Eg(AgPbSbS₃) = 1.5 eV. Going from BiSnSbO₆ to boron monosulfide, the bandgap rises from 2.83 eV to 3.1 eV. Zinc sulphide (Eg = 3.67 eV) is a wide-gap material. How wide is the bandgap in Tl₂Sn₂S₅? It's 1.17 eV. Platinum(II) sulfide (PtS) is a semiconductor. Its bandgap is 0.64 eV. For CdTm₂S₄, Eg = 2.4 eV. Consider CdSc₂S₄, which has a bandgap of around 2.3 eV. It takes about 1.28 eV to lift an electron across the bandgap of HgTlS₂. AsSBr has a bandgap of around 2.5 eV.